{"formula": "YIrSn (Pnma, powder)", "source": "measured", "unit cell": "a = 6.936 Å, b = 4.516 Å, c = 7.968 Å"}
{"formula": "RbLiH12Se3N4 (C2/c)", "source": "measured", "unit cell": "13.34 Å³ per atom"}
{"formula": "CaV3O7 (Pnma, 297 K)", "source": "measured", "unit cell": "a = 10.446 Å, b = 10.365 Å, c = 5.289 Å, 13.01 Å³ per atom"}
{"formula": "HfV2 (Fd-3m)", "source": "measured", "unit cell": "a = 7.412 Å, 16.97 Å³ per atom"}
{"formula": "KYS2 (R-3m)", "source": "measured", "unit cell": "c = 21.884 Å"}
{"formula": "URhAl (P-62m, 295 K)", "source": "measured", "unit cell": "a = 6.97 Å"}
{"formula": "CsC (Pnma)", "source": "measured", "unit cell": "a = 9.545 Å, b = 5.001 Å, c = 10.374 Å"}
{"formula": "SbO2 (C2/c)", "source": "measured", "unit cell": "a = 12.061 Å, b = 4.836 Å, c = 5.383 Å"}